The band gap of copper cadmium tin sulfide (Cu2CdSnS4) is 1.38 eV. Copper antimony disulfide's band gap is about 1.5 eV. The band gap of Ir6In32S21 is about 1.48 eV. The accepted value for the band gap of Li2In2SiS6 is 3.61 eV.